Band-gap energy
- Sn2S3: 1.1 eV
- SnS1.76Se0.24: 1.95 eV
- Tl4SnSe4: 1.5 eV
- Na4SnSe4: 2.17 eV